UPt2Ge2
Energy gap: 0 eV

YGe
Energy gap: 0 eV

CaGe3
Energy gap: 0 eV

UCo2Ge2
Energy gap: 0 eV

Ge2SeS
Energy gap: 1.28 eV

BaAlGe
Energy gap: 0 eV